SnC2(SN)2 is a wide-gap material. Its bandgap is approximately 3.37 eV. Sc3NiC4 is a metal ($E_g$ = 0 eV).